The band-gap energy is 2.99 eV for CuBr, 1.88 eV for Cu₂BaGeSe₄, 1.2 eV for CsHfCuSe₃, 2.49 eV for Cu1.10Ga1.09Ge0.91S4, 1.54 eV for Li₂CuMo₂O₈, 4.39 eV for CuAlBrCl₃, 1.5 eV for NaHfCuS₃, 2.56 eV for Cu₂SiS₃, 2.3 eV for BaCu₂S₂ and 0 eV for Cu₃Al₂.